Reported measurements

Mg2SiO4 (Imma) by measurement -> elastic constant C23 105.1 GPa
CsCSN (Pnma) by measurement -> elastic constant C23 6.3 GPa
Si(NiO2)2 (Pnma, 293 K) by measurement -> elastic constant C23 110 GPa
Ca0.96Na0.02Mg0.93Fe0.03Cr0.02Si2O6 (C2/c, 298 K) by measurement -> elastic constant C23 61.1 GPa